HgGaInS4
Forbidden gap: 2.41 eV

RuGa2
Forbidden gap: 0.42 eV

Cu1.10Ga1.09Ge0.91S4
Forbidden gap: 2.49 eV

Li0.6Ag0.4GaS2
Forbidden gap: 3.4 eV